Reported measurements

Q: What band gap has been measured for KBr (Fm-3m)?
A: 7.4 eV.

Task: give the experimental result for InCuTe2 (I-42d).
Answer: band gap 1.1 eV

Task: give the experimental result for InAs0.4Sb0.6 (F-43m, random alloy without CuPt ordering, photoluminescence, 77 K).
Answer: band gap 0.1 eV

Q: What band gap has been measured for Zn0.96Al0.04S (P63mc, nanostructure, UV-vis absorption)?
A: 3.4 eV.

Task: give the experimental result for CuInSe2 (I-42d, chalcopyrite, spectroscopic ellipsometry, 300 K).
Answer: band gap 1.0 eV

Q: What band gap has been measured for AgF2 (Pbca, ceramic, alpha-AgF2, spectroscopic ellipsometry)?
A: 2.2 eV.

Q: What band gap has been measured for CsPbBr2.4Cl0.6 (Pnma, diffuse reflectance)?
A: 2.4 eV.

Q: What band gap has been measured for NiO (Fm-3m, film, cubic (rock salt), UV-Vis-NIR transmittance, 300 K)?
A: 3.9 eV.

Q: What band gap has been measured for Al0.877Ga0.123N (P63mc, band-edge photoluminescence)?
A: 5.6 eV.

Q: What band gap has been measured for LiGaSe2 (I-42d, powder, diffuse reflectance)?
A: 3.3 eV.

Q: What band gap has been measured for RuAs2 (Pnnm, powder, temperature-dependent resistivity (thermal activation))?
A: 0.7 eV.

Q: What band gap has been measured for GdV2BiO8 (I41/amd, diffuse reflectance)?
A: 2.6 eV.